As measured, Mn3Cd2O8 (C2/m, roughly) is found to have a Néel temperature of 10 K.
Ge2LuMn2 (I4/mmm) was studied experimentally, and its Néel temperature equals 508 K.
As measured, BiNp (Fm-3m) is found to have a Néel temperature of 192.5 K.
UPb3 (Pm-3m) was studied experimentally, and its Néel temperature equals 32 K.